Values from experiment

- TiNiO3 (R-3, powder, 295 K): unit cell (measured) a = 5.03 Å, c = 13.784 Å
- C6H6F8O6 (C2/c, 293 K): unit cell (measured) a = 21.793 Å, b = 5.254 Å, c = 10.807 Å
- C16H24Cl4CuN2 (Aea2, 293 K): unit cell (measured) a = 27.503 Å, b = 10.351 Å, c = 7.212 Å
- K3NO3 (I4cm): unit cell (measured) a = 7.269 Å, c = 10.463 Å, 19.74 Å³ per atom
- Cs7Cu6F19 (P21/c): unit cell (measured) 17.63 Å³ per atom
- GaNb4S8 (F-43m): unit cell (measured) a = 10.02 Å
- C14H15OS (P-1, 293 K): unit cell (measured) 9.95 Å³ per atom
- SmNi2P2 (I4/mmm): unit cell (measured) a = 3.919 Å, c = 9.403 Å
- YFe1.6Mn0.4Si2 (I4/mmm): unit cell (measured) a = 3.925 Å
- RbAlBP2HO9 (P21/c, 295 K): unit cell (measured) 11.83 Å³ per atom
- Y2MoO6 (C2/c): unit cell (measured) 12.70 Å³ per atom
- HfAl1.68Zn1.32 (Pm-3m): unit cell (measured) a = 4.043 Å